compound	value (measured) [degrees C]
SrTiO3 (Pm-3m): Ferroelectric Curie temperature (permittivity peak) of SrTiO3 with 25% of the Sr replaced by Ba	-143
YTaO4 (P2/c, powder): Approximate temperature of the reconstructive structural transition on heating from monoclinic M' (P2/a) YTaO4 to the tetragonal T phase. It is the same for pure YTaO4 and its ZrO2 solid solutions: Zr, replacing Y and Ta equally up to the solubility limit of 25-28 mol% ZrO2, does not shift it	1450